Ba₂In₂Si₃O₁₀S is a wide-gap material with a bandgap of 4.64 eV.

For Cu0.75Ag0.2InTe2, Eg = 0.93 eV.